The band-gap energy is 1.0 eV for K₂CsSb, 10.86 eV for potassium calcium trifluoride, 11.61 eV for krypton, 4.6 eV for La₃TaO₇, 0 eV for LaNi and 0 eV for La₃Sn₅.